Table 6. Bandgap of some solids
Material	Eg (eV)
Li2SrTa2O7	3.9
PbTaSe2	0